Energy gap
- Hg3Te2Br2: 2.7 eV
- Hg3Se2Br2: 2.22 eV
- barium bromide fluoride: 8.3 eV
- cadmium(II) bromide (CdBr2): 4.5 eV